Reported measurements

Researchers measured UGa5Ir (P4/mmm) and found that its unit cell is a = 4.32 Å, c = 6.75 Å, 18.0 Å³ per atom.